Some typical values of the band gap are 2.31 eV for Mn₂As₄H₃₂S₁₆N₈ and 0.41 eV for BaMn₂Sb₂.